compound, source, unit cell
"ErFe4Cu3O12 (Pn-3, 100 K)", experimental, "a = 7.293 Å, 9.70 Å³ per atom"
"BiC2N10H3 (P21/c, 173 K)", experimental, 13.33 Å³ per atom
"Ca2AlFePO3 (P4/nmm, polycrystal)", experimental, "a = 3.692 Å, c = 14.934 Å"
"C4H8N3O3S (P-1, 296 K)", experimental, 9.47 Å³ per atom
LaMnSbO (P4/nmm), experimental, "a = 4.242 Å, c = 9.557 Å"
"C4H7O4N7 (P-1, 173 K)", experimental, 9.74 Å³ per atom
"CH8AsN3O4 (P21/c, 295 K)", experimental, "a = 6.157 Å, b = 13.705 Å, c = 7.721 Å"
"HC4N2OF3 (P21/c, 120 K)", experimental, 11.40 Å³ per atom
"Zn4B6O13 (I-43m, 120 K)", experimental, "a = 7.473 Å, 9.07 Å³ per atom"
"CeRh2Si2 (I4/mmm, ThCr2Si2-type tetragonal)", experimental, "a = 4.09 Å, c = 10.18 Å"
Ni2B (I4/mcm), experimental, "a = 4.991 Å, c = 4.247 Å, 8.82 Å³ per atom"
VC0.87 (Fm-3m), experimental, a = 4.165 Å
Zr0.5Ti0.5Cr2 (P63/mmc), experimental, "a = 5.027 Å, c = 8.141 Å"
ZnS0.4Se0.6 (F-43m), experimental, a = 5.586 Å
"Eu2AlO4F (P21/c, 298 K)", experimental, 13.48 Å³ per atom
"Ti(CoO2)2 (Fd-3m, 1.6 K)", experimental, a = 8.441 Å
ClF3 (P21/c), experimental, 16.09 Å³ per atom
"Ba0.1Sr2.9Cr2O8 (R-3m, 300 K)", experimental, "a = 5.57 Å, c = 20.2 Å"
"ScCuO2 (R-3m, 3-layer polytype)", experimental, "a = 3.216 Å, c = 17.089 Å"
"CrB2 (P6/mmm, powder)", experimental, "a = 2.973 Å, c = 3.072 Å"
"MnC6O2N8H12 (C2/c, 99 K)", experimental, 10.11 Å³ per atom
Y1.06Mg0.94Ni4 (F-43m), experimental, a = 7.03 Å
"B2O3 (P31, alpha (low-pressure, trigonal))", experimental, a = 4.336 Å
"KTmF4 (P32, 293 K)", experimental, "a = 14.087 Å, c = 10.146 Å, 16.14 Å³ per atom"